| Crystal | Eg (eV) |
|---|---|
| CsSnBr2.01Cl0.99 | 2.1 |
| SrHgSnS4 | 2.72 |